Measured properties

[measured] Gd2O3 (C2/m): Solubility limit of La2O3 in monoclinic B-type Gd2O3 at 1580 °C (La on Gd sites, as mol% of all sesquioxide), from the La2O3-Gd2O3 phase diagram; the limit is lower at higher temperatures, and pure B-Gd2O3 is stable up to 2080 °C: value = 50 mol% La2O3